Sodium fluoride (NaF) has a wider energy gap (11.5 eV) than SrCuSF (3.1 eV).